Some typical values of the gap are 1.1 eV for InSbSe3, 0.48 eV for In4Te3, 1.22 eV for CuIn2Se3.5 and 0 eV for InRh2U2.